For Ag₂BaSiS₄, E_g = 2.2 eV.

What is the energy gap of Cr₃Si? It has none, as it is a metal.

Ca₂MgSi₂O₇ is an insulator whose energy gap is 7.0 eV.

Take the energy gap of Ba0.928Ca0.072Si2 to be about 1.17 eV.